{"formula": "GeTe (R3m): Solubility limit of Al on the Ge site of rhombohedral GeTe (x in Ge1-xAlxTe, in percent), estimated from the lattice parameters; above it Al2Te3 appears as a second phase", "source": "measured", "value [mol%]": 4}
{"formula": "YC2 (I4/mmm): Solid-solubility limit of La in YC2: the largest LaC2 content (mol% of Y replaced by La) at which Y-rich (Y,La)C2 mixed crystals were seen by X-ray diffraction in carbothermally reduced oxides. Intermediate compositions did not form mixed crystals, in line with a small positive heat of mixing", "source": "measured", "value [mol%]": 25}